The energy gap is 0 eV for UPdIn, 0 eV for UIr₂Zn₂₀, 0 eV for UNi₂In, 2.6 eV for Hg₃Te₂UCl₆, 0.05 eV for UFe₄P₁₂, 0 eV for UPt₂, 0 eV for UCo₂Ge₂, 0 eV for UAl₂Si₂, 0 eV for UIrGe and 0 eV for UN.